The band gap is 3.48 eV for Cd(SbO3)2, 2.49 eV for Zn0.83Cd0.17Se, 2.83 eV for Cd0.5Ca0.5O, 0 eV for Cd3Mg, 4.27 eV for Cd12Ge17B8O58 and 2.51 eV for K6CdTe4.